The energy gap is 2.8 eV for cadmium metatitanate (CdTiO₃) and 3.12 eV for Ti0.9532V0.0468O2.